Some typical values of the bandgap are 0 eV for Ce2Re3Si5, 0 eV for CeIr3, 0.3 eV for CeOs4P12 and 0 eV for CeRh2.